LiLaSiS₄ is known to have an energy gap of 3.71 eV.

How wide is the energy gap in ZnPS₃? It's 3.4 eV.

Take the energy gap of platinum disulphide (PtS₂) to be approximately 0.95 eV.

Nb₂PdS₅ is a metallic conductor, and has no energy gap.